Measured properties

Q: What band gap has been measured for K2CsSb (Fm-3m, film, optical reflectivity)?
A: 1.22 eV.

Task: give the experimental result for ZnS (F-43m, film, cubic zincblende (sphalerite), UV-Vis absorption, 300 K).
Answer: band gap 3.75 eV

Q: What band gap has been measured for EuCu2SiS4 (P3121)?
A: 2.36 eV.

Q: What band gap has been measured for Gd2TiZnO6 (P21/c, powder, diffuse reflectance)?
A: 3.8 eV.